| Material | $E_g$ (eV) |
|---|---|
| BaGa4Se7 | 2.64 |
| Ga0.917In0.083As0.079Sb0.921 | 0.62 |
| Cs2Ga2S5 | 2.91 |
| Lu3Ga5O12 | 5.53 |